{"formula": "ZrSiO4 (I41/amd): Temperature coefficient B of the solubility of dilute Ti (mainly replacing Si) in zircon saturated with rutile, in log10(ppm Ti by weight) = 6.01 - B/T, for 580-1450 C and about 1-2 GPa. Positive means that dissolving Ti is endothermic; the enthalpy, 2.303 R B, is about +97 kJ per mole of Ti", "source": "lab-measured", "value [K]": 5080}
{"formula": "NbFe2 (P63/mmc): Néel temperature of almost stoichiometric NbFe2 (Fe excess y = +0.002): on cooling, the paramagnet orders into a long-wavelength incommensurate spin-density wave, with wavevector (0, 0, 0.157) and moments along c, which persists down to 1.4 K", "source": "lab-measured", "value [K]": 13}
{"formula": "Mn2Sb2Te5 (P-3m1): Magnetic ordering temperature on cooling from the paramagnet, from a frequency-independent AC susceptibility peak; the order is short-range ferromagnetic, with no heat-capacity anomaly", "source": "lab-measured", "value [K]": 18}
{"formula": "Mg(MnSn)6 (P6/mmm, powder): Curie temperature, below which the Mn moments order ferromagnetically (easy-plane, all Mn planes parallel)", "source": "lab-measured", "value [K]": 290}
{"formula": "Al2CuO4 (Fd-3m, powder): Spin-glass transition temperature (zero-frequency limit of the ac susceptibility peak) with all the Al in CuAl2O4 replaced by Ga, up from 1.82 K with none", "source": "lab-measured", "value [K]": 2.47}
{"formula": "Ca(FeAs)2 (I4/mmm): Antiferromagnetic (spin-density-wave) ordering temperature, on warming, of CaFe2-xNixAs2 with x = 0.015 (0.75% of Fe replaced by Ni); 172 K when undoped", "source": "lab-measured", "value [K]": 151}
{"formula": "UAlCo (P-62m): Curie temperature of the ferromagnetic order when all the Al in UCoAl is replaced by Ga (isostructural UCoGa), at ambient pressure; UCoAl itself has a paramagnetic ground state", "source": "lab-measured", "value [K]": 48.8}
{"formula": "BaTiO3 (R3m): Temperature of the transition from orthorhombic ferroelectric to rhombohedral ferroelectric order in Fe-doped BaTiO3 (the transition temperature itself, not a shift; one value is given for crystals with 0.075 and 0.3 at% Fe)", "source": "lab-measured", "value [K]": 198}
{"formula": "Cr2NiO4 (Fd-3m, powder): Ferrimagnetic Curie temperature with 20% of the Ni replaced by Cu, raised from 74 K in undoped NiCr2O4 (spinel Jahn-Teller distorted at this temperature)", "source": "lab-measured", "value [K]": 95}
{"formula": "KRuO4 (I41/a, powder): Approximate temperature of the first-order structural transition, on heating, from orthorhombic Pnma pseudoscheelite to tetragonal I41/a scheelite in RbRuO4 (KRuO4 with all K replaced by Rb). The scheelite form is found only above it, whereas KRuO4 is scheelite at room temperature and below", "source": "lab-measured", "value [K]": 475}
{"formula": "BaTiO3 (P4mm, polycrystal): Ferroelectric Curie temperature (tetragonal to cubic transition) with 22% of Ba replaced by Ca", "source": "lab-measured", "value [K]": 397}
{"formula": "Ba2Y(CuO2)4 (Cmmm, polycrystal): Superconducting transition temperature (onset of the resistance drop) of YBa2Cu4-xLixO8 with x = 0.03 Li in place of Cu, down from 83 K without Li", "source": "lab-measured", "value [K]": 78}